Some typical values of the band gap are 2.5 eV for Pb4SCl6, 1.08 eV for PbIn6Te10, 2.36 eV for CsPbBr2.7Cl0.3 and 2.41 eV for Li2PbGeS4.